Tb4GaSbS9
Forbidden gap: 2.44 eV

TbO2
Forbidden gap: 2.0 eV

Tb4Ti(SeO)4
Forbidden gap: 0.33 eV

TbCrO3
Forbidden gap: 3.27 eV